Sb2Os
Gap: 0.2 eV

RuSb
Gap: 0 eV

antimony selenobromide
Gap: 1.84 eV

Mn(SbO2)2
Gap: 2.65 eV

diantimony tritelluride (Sb2Te3)
Gap: 0.3 eV

PbSb2S4
Gap: 1.13 eV

Cu3SbSe3
Gap: 0.95 eV

Ga0.6In0.4Sb
Gap: 0.4 eV

Ba2ScSbO6
Gap: 4.2 eV

Bi1.1Sb0.9Te2S
Gap: 0.36 eV